Values from experiment

FePt (P4/mmm): Pressure slope dTc/dP of the ferromagnetic Curie temperature of ordered FePt, almost linear up to 12 GPa (negative: Tc falls under compression) | measured | value -5.98 K/GPa
B4C (R-3m): change of the melting point per unit of pressure, dT/dP (negative: pressure lowers it), mean slope up to 8 GPa, uncertain by 6 K/GPa | measured | value -13 K/GPa
Pt (Fm-3m): Initial slope dTm/dP of platinum's melting temperature with pressure, approximate, at ambient pressure, from a melting curve measured up to 107 GPa (positive: pressure raises the melting point) | measured | value 40 K/GPa
MgB2 (P6/mmm, powder): Slope dTc/dP of the superconducting transition temperature under hydrostatic helium pressure up to 0.7 GPa (negative means Tc falls, from about 39.1 K at ambient pressure) | measured | value -1.11 K/GPa